Table 9. Band gap of some solids
Material	$E_g$ (eV)
cesium cadmium chloride (CsCdCl3)	4.75
Cd0.56Mg0.44Se	2.7
Cd0.9766Zn0.0234Te	1.51
CsCdSmSe3	2.47
Hg0.316Cd0.684Se	1.03
Rb2Au2Cd2S4	2.81